Band-gap energy
- PrO₂: 2.0 eV
- Li₂HfTeO₆: 3.98 eV
- Rb₃Na(MoO₄)₂: 4.84 eV
- NH₄Zn₂BO₃Cl₂: 6.53 eV